The band gap of TaSe2 is 0 eV, as it is metallic.

The band gap of TaAl is 0 eV, as it is metallic.